Take the band gap of WSe2 to be 1.2 eV. The conduction band of Ba2CoWO6 lies around 2.46 eV above its valence band. With a band gap of approximately 2.3 eV, NaFe(WO4)2 is a semiconductor. KY(WO4)2 possesses a band gap of 4.3 eV. For Ca3WO6, the band gap is 3.6 eV. As3W2 is metallic, so its band gap is 0 eV.